Cu2PbGeS4 is known to have a bandgap of 1.55 eV.

Lead(II) carbonate has a 4.4 eV bandgap.

Rb4Pb(PSe4)2 is a semiconductor. Its bandgap is 2.22 eV.

The bandgap of PbBi2Te4 (0.2 eV) is narrower than that of Tl4PbI6 (2.35 eV).

It takes about 2.55 eV to lift an electron across the bandgap of PbBiO2Cl.

How wide is the bandgap in calcium plumbate? It's 2.94 eV.

What is the bandgap of BaPb3? It has none, as it is a metal.

$E_g$(lead hexaferrite (PbFe12O19)) = 2.3 eV.

Cu2PbO2 ($E_g$ = 1.7 eV) is a semiconductor.